Some typical values of the band gap are 0 eV for CeAl3Ni2, 3.5 eV for Ni(HO)2, 1.2 eV for NiPSe3 and 3.85 eV for NiO.